Cd4GeSe6
Band gap: 1.77 eV

Cd0.2595Hg0.7405Te
Band gap: 0.16 eV

copper cadmium tin selenide (Cu2CdSnSe4)
Band gap: 0.94 eV

Ca2CdAs2
Band gap: 1.0 eV